Another example is SiAs, with a bandgap of about 1.45 eV. The conduction band of Cs2SnAs2Se9 lies 1.45 eV above its valence band. For Ga0.917In0.083As0.079Sb0.921, the bandgap is 0.62 eV. The bandgap in In0.821Ga0.179As amounts to about 0.54 eV. BAs's bandgap is 1.82 eV. It takes around 2.0 eV to lift an electron across the bandgap of RbEuAsS3.